EuIr2 is a metal (Eg = 0 eV).

Ce2IrIn8 is metallic, so its band gap is 0 eV.

Take the band gap of TaIrSn to be about 2.4 eV.

The band gap of Ir4Lu5Si10 is 0 eV, as it is metallic.